Consider Ga₄SnS₇, which has an energy gap of 3.1 eV. Tl₂Sn(AsS₃)₂ is a semiconductor. Its energy gap is about 1.68 eV. SnS0.8Se1.2 is known to have an energy gap of 1.53 eV. CsInSn₂Se₆ is known to have an energy gap of 1.78 eV.